Experimental results

When Zr5Pt3 (P63/mcm, by magnetic susceptibility, on a powder) is measured, the superconducting temperature is 6.3 K.